What is the band gap of titanium(IV) nitride (Ti₃N₄)? It is about 0.93 eV. Gd₂TiZnO₆ is a wide-gap material whose band gap is 3.8 eV.